Consider CsCdSmSe3, which has a band gap of 2.47 eV.

For SmInO3, E_g = 4.12 eV.